How wide is the band gap in Cd(InTe2)2? It's approximately 1.15 eV.

CsInSn2Se6 is a semiconductor whose band gap is about 1.78 eV.

CsInTe2 has a 2.16 eV band gap.

The valence and conduction bands of Zn5In2S8 are separated by approximately 2.84 eV.

Neodymium indate is a wide-gap material with a band gap of 4.13 eV.

Another example is indium(I) bromide (InBr), with a band gap of 2.13 eV.

CdIn2Se2S2 has a 1.95 eV band gap.

Indium monoarsenide (InAs) (E_g = 0.36 eV) is a narrow-gap material.

Ca2InSbO6's band gap is 4.5 eV.

YIn3 is metallic, so its band gap is 0 eV.